What is the band gap of EuCo2P2? It has none, as it is a metal. What is the band gap of Co(SiP)3? It is 1.46 eV.